SrBi2Nb2O9
Band gap: 3.43 eV

Sr2MgWO6
Band gap: 3.6 eV

Ba0.42Sr0.58Si2
Band gap: 1.17 eV

BaSrTa2(NO2)2
Band gap: 1.95 eV